The accepted value for the forbidden gap of Ca0.95Mn0.05MoO4 is 3.76 eV.

NaBiMo1.5W0.5O8 (Eg = 3.13 eV) is a wide-gap material.

Another example is AgLu(MoO4)2, with a forbidden gap of approximately 3.08 eV.

Mo6I2S6 is a metallic conductor, and has no forbidden gap.

For Mo6S3Br6, Eg = 1.64 eV.

Mo7Ir3 is a metal, with no forbidden gap.